With an energy gap of about 2.48 eV, Rb₃Sb₂Br₉ is a semiconductor.

What is the energy gap of Cs3(Sb0.43Bi0.57)2Br9? It is about 2.11 eV.